Experimental results

composition, source, value [K]
"NbB2 (P6/mmm, polycrystal): Superconducting transition temperature (resistive onset) of arc-melted NbB2 with 75% of the Nb replaced by Mo", experimental, 8.05
CoB (Pnma): Ferromagnetic Curie temperature of CoB with 25% of the Co replaced by Mn, experimental, 236
VPt3 (I4/mmm): Curie temperature of VPt3 ordered in the TiAl3 (D022) structure: weakly ferromagnetic below it and Curie-Weiss paramagnetic above it; approximate value, experimental, 210
"VO2 (P42/mnm, film): Metal-insulator (rutile to monoclinic) transition temperature of a film under tensile epitaxial strain in the (110) plane on TiO2(110), which lengthens the rutile c axis; raised from 341 K in an unstrained single crystal", experimental, 369
"CoGeO3 (C2/c): Néel temperature of monoclinic (C2/c) CoGeO3: antiferromagnetic order sets in on cooling below this temperature, seen as a drop in the susceptibility", experimental, 33.5
"CaBr2 (Pnnm, powder): Temperature of the second-order transition of CaBr2 between the orthorhombic CaCl2-type phase (Pnnm, stable below) and the tetragonal rutile-type phase (P42/mnm, stable above), where the octahedral tilt angle reaches zero", experimental, 751
"CuGeO3 (Pmma): Spin-Peierls transition temperature (non-magnetic dimerised order) of undoped CuGeO3, the reference for a Si-doped series; no Néel order seen", experimental, 14.3
"NaFeAs (P4/nmm): Néel temperature (approximate) of long-range collinear antiferromagnetic order in NaFe1-xCuxAs with 44% of the Fe replaced by Cu (x = 0.44), where Fe and Cu order in stripes", experimental, 200